Ag2CO3
Band gap: 2.5 eV

AgY
Band gap: 0 eV

Ag1.5Cu1.5PS4
Band gap: 2.37 eV

Ag2SO4
Band gap: 3.86 eV

CsAgPSe3
Band gap: 2.55 eV

AgGaS2
Band gap: 2.7 eV